PuB2C
Band gap: 0 eV

PuAl2
Band gap: 0 eV

PuRh2
Band gap: 0 eV

PuPd3
Band gap: 0 eV